Strontium iron molybdate (Sr2FeMoO6) is a metal, with no energy gap.

FeZnMo3O8 is characterized by an energy gap of 1.2 eV.

Cadmium telluromolybdate is a wide-gap material whose energy gap is about 3.59 eV.

Dilead molybdate (Pb2MoO5) is a wide-gap material. Its energy gap is about 4.25 eV.